Li3TaO4
Bandgap: 4.65 eV

TaPbS2
Bandgap: 0 eV

PbTa4O11
Bandgap: 3.8 eV

Ta2PdSe6
Bandgap: 0 eV